{"formula": "Sb2Se3 (Pnma, film)", "source": "measured", "electronic permittivity": 14.3}
{"formula": "BiSbTeSe2 (R-3m, in the basal plane)", "source": "measured", "electronic permittivity": 35}